Experimental results

| compound | unit cell, measured |
|---|---|
| Li3Al2 (R-3m, powder) | a = 4.482 Å, c = 14.18 Å |
| Zn3C6O8N8H10 (P21/c, 120 K) | 10.25 Å³ per atom |
| Ho2Ru0.96Al3.04 (P63/mmc) | a = 5.474 Å, c = 8.757 Å |
| Pr2Te2O7 (Fd-3m) | a = 10.672 Å, 13.81 Å³ per atom |